Sr2ZnMoO6's band gap is 2.7 eV. The band gap in Sr2GaO3CuS amounts to around 2.43 eV.